The bandgap in Rb2CdP2Se6 amounts to 2.58 eV. RbSn2Br5 is known to have a bandgap of 3.08 eV. The valence and conduction bands of rubidium fluoride (RbF) are separated by 10.3 eV. Rubidium lanthanum tantalate is a wide-gap material. Its bandgap is 3.88 eV. The conduction band of RbPb2Br4I lies 2.94 eV above its valence band. The bandgap of RbPAuSe3 (1.95 eV) is narrower than that of Rb3Ti3P5O20 (3.54 eV). $E_g$(Rb1.54Cu0.77Ti7.23O16) = 2.35 eV. The valence and conduction bands of rubidium iodide are separated by 6.1 eV. Take the bandgap of RbEuAsS3 to be 2.0 eV.